What is the bandgap of K3Ta2AsS11? It is 2.21 eV.

The bandgap in KPb2C2O6F amounts to approximately 3.9 eV.

For K2BaSnS4, Eg = 3.09 eV.

KCuLa2S6 exhibits a bandgap of approximately 2.4 eV.

KFe2As2 has no bandgap: it is a metal.

KEuGeS4 possesses a bandgap of around 1.71 eV.